CeRhSi3 is a metallic conductor, and has no band gap. CeAl4Ni has no band gap: it is a metal.